| Compound | Bandgap (eV) |
|---|---|
| InPS₄ | 3.44 |
| BaOs₄P₁₂ | 0 |